The accepted value for the band gap of Sn3Se5S is 1.41 eV.

With a band gap of around 1.95 eV, Cu2I2Se6 is a semiconductor.